The accepted value for the band gap of Nb₂SnO₆ is approximately 2.3 eV. Nb₃Be₂ is metallic, so its band gap is 0 eV. For calcium niobium oxynitride (CaNbO₂N), Eg = 2.0 eV. Yttrium orthoniobate is known to have a band gap of 4.4 eV.